formula, source, saturation moment per atom [μB]
"Ni0.908Cr0.092 (Fm-3m, 5 K)", experimental, 0.131
"MnAlCoNi (Fm-3m, polycrystal)", experimental, 1.222
"MnCo0.05Fe1.95Si (Fm-3m, 3 K)", experimental, 0.65
SmRuSi (P4/nmm), experimental, 0.05
"Fe (Im-3m, nanostructure, 5 K)", experimental, 2.246
"UCoGe (Pnma, orthorhombic TiNiSi-type, 2 K)", experimental, 0.02333
"YFe11Mo (I4/mmm, 5 K)", experimental, 1.508
"CrO2 (P42/mnm, powder, rutile, 10 K)", experimental, 0.6667
"Fe2MnSi0.5Ga0.5 (Fm-3m, 4 K)", experimental, 0.3625
"MnPt5P (P4/mmm, layered tetragonal, 2 K)", experimental, 0.6414
"La2Ni7 (P63/mmc, 4.2 K)", experimental, 0.08556
Co0.5Mn0.5B (Pnma), experimental, 0.4245
"Fe3GaTe2 (P63/mmc, hexagonal layered, 2 K)", experimental, 0.8039
"Fe0.25Co0.25Ni0.25Pd0.25 (Fm-3m, 50 K)", experimental, 1.458
"EuZn2P2 (P-3m1, trigonal anti-La2O3 (CaAl2Si2) type)", experimental, 1.4
"MnNi1.75Sb (Fm-3m, 5 K)", experimental, 1.05
"Co1.73Fe1.27O4 (Fd-3m, 5 K)", experimental, 0.2381
"GdNi5 (P6/mmm, polycrystal, 4.2 K)", experimental, 1.128
"NdCo4Ga (P6/mmm, 4 K)", experimental, 1.117
Nd3Co11B4 (P6/mmm), experimental, 0.6567
Mn0.8Fe0.2Ge0.6 (P63/mcm), experimental, 1.312
"Tm0.75Dy0.25Al2 (Fd-3m, 2 K)", experimental, 2.517
"EuAl3Si (I4/mmm, BaAl4-type tetragonal, Al/Si disordered on 4e, 2 K)", experimental, 1.35
"Fe0.33Co0.67 (Im-3m, nanostructure, 5 K)", experimental, 2.215